The conduction band of SmHfO₂N lies 2.85 eV above its valence band. Hf₃Fe(CuS₄)₂ is known to have an energy gap of around 0.22 eV. The energy gap in H₂ amounts to approximately 15.0 eV. What is the energy gap of LuH₂? It has none, as it is a metal. The conduction band of LaH₃ lies 1.87 eV above its valence band. NiOOH is a semiconductor with an energy gap of approximately 1.75 eV. For Ba1.8H2.6I, the energy gap is around 3.1 eV. RbH₃(SeO₃)₂ is known to have an energy gap of about 4.84 eV. Cu₆Ge₆O₂₄H₁₂ is a wide-gap material whose energy gap is around 3.76 eV. What is the energy gap of C₈H₂₂N₂OBi₂I₈? It is 1.91 eV.